The bandgap of magnesium germanium phosphide is about 2.0 eV. KB₃P₂S₁₀'s bandgap is 3.49 eV. La(FeP)₂ is a metal, with no bandgap. The conduction band of manganese phosphorus triselenide lies 2.27 eV above its valence band. Cadmium phosphorus triselenide is a semiconductor. Its bandgap is about 2.28 eV. For NbPS, the bandgap is zero.